K2Sn2S5 (Eg = 2.36 eV) is a semiconductor.

Consider K3Ta2S11, which has an energy gap of 2.21 eV.

K8Na3Tl13 is metallic, so its energy gap is 0 eV.

Potassium chlorate is an insulator with an energy gap of around 8.0 eV.

Potassium bromide has a 7.4 eV energy gap.

The energy gap in KSc(SeO3)2 amounts to approximately 5.4 eV.

KZrCuSe3 is a semiconductor whose energy gap is 0.9 eV.

Na0.3K0.7Ag2PS4 (Eg = 2.89 eV) is a semiconductor.

The valence and conduction bands of K2ZnTe2 are separated by about 3.0 eV.

The accepted value for the energy gap of KAg2PS4 is 2.92 eV.